## ZnTe (F-43m, film, 500 nm): Optical band gap of a ZnTe film doped with As to 1.11e18 holes per cm3 (total As content not reported); this is the gap itself, slightly lower than the 2.23 eV of the undoped film grown the same way
Measured results
value: 2.2 eV

## SiPt (Pnma, film): Photoelectric threshold (work function) of PtSi, 4.85 eV, as stated in an ultrahigh-vacuum photoemission microscopy study of PtSi on Si(001). The PtSi face is not specified, so this is not a face-resolved value, and the source does not say how it was obtained
Measured results
value: 4.85 eV

## GaP (F-43m, 80 K): Valence-band tetragonal shear deformation potential b of GaP (Pikus-Bir sign convention, tensile strain positive; uncertainty 0.15 eV). Under (001) biaxial strain the valence-band top splits by 2|b| times |e_zz - e_xx|. Derived from the splitting of the indirect absorption edge under uniaxial compression at 80 K, using estimated elastic compliances, not from a biaxially strained sample
Measured results
value: -1.3 eV

## ZnS (F-43m, 77 K): S vacancy in ZnS: peak photon energy of the sub-gap optical absorption band assigned to the F+ centre (S vacancy holding one electron), which appears after firing in zinc and grows under UV light. An optical transition energy, not a thermodynamic level or a change of the host gap
Measured results
value: 2.3 eV

## ZnCu2SnSe4 (I-42m, film, 295 K): Photon energy of the first interband peak above the gap in the dielectric function, with all Sn replaced by Ge (x = 1), at room temperature
Measured results
value: 2.51 eV

## Te2Mo (P63/mmc, film, 2 layers): Energy of the valence band top at K minus that at Gamma in bilayer 2H-MoTe2 (positive means K lies higher)
Measured results
value: 0 eV

## CaF2 (Fm-3m, 10 K): Photon energy of the second, weaker Cd2+ absorption band (fluorine states to higher Cd levels) in CaF2 with an estimated 0.1-0.3 mol% Cd on Ca sites, at 10 K, read from a dip in the luminescence excitation spectrum
Measured results
value: 10.58 eV

## C (Fd-3m, 300 K): Photon energy of the sub-gap zero-phonon luminescence line that Ge doping introduces in diamond, at room temperature (602.7 nm). It is an internal transition of the Ge-vacancy complex, not of plain substitutional Ge, and not the band gap
Measured results
value: 2.06 eV

## LiTaO3 (R3c, 300 K): Indirect optical gap of congruent LiTaO3 after slight oxygen loss by reduction (1200 °C, 10 h, Ar + 5% H2), down from 4.63 eV as grown; oxygen vacancies are assumed and their amount was not measured
Measured results
value: 4.53 eV

## CdO (Fm-3m, powder): Effective ionization energy of the shallow donor formed in CdO by implanted muonium, the light analogue of an isolated H atom (dilute limit, not shown to sit on an O site). Positive = energy needed to release the bound electron; the centre dissociates between 50 and 150 K
Measured results
value: 0.1 eV

## CuInSe2 (I-42d, chalcopyrite): gap bowing b in -b x(1-x), x = Ga content
Measured results
value: 0.167 eV

## SnS2 (P-3m1, 4-layer polytype): Indirect band gap of SnS2 in the 4H polytype (P63mc) instead of the P-3m1 form, at room temperature, from the absorption edge (the gap itself, not a shift)
Measured results
value: 2.22 eV